Table 6. Forbidden gap of some solids
Material	$E_g$ (eV)
Nb3S4	0
K7NbAs4	1.8
Nb3In	0
Ti2Nb	0
BaNb2P2O11	3.55
NbAs	0
Nb2Se3	0
Na2Nb4O11	3.6
AlNb2	0
NbI5	1.0